Table 5. Band-gap energy of some solids
Material	Eg (eV)
YIn3	0
YOF	7.2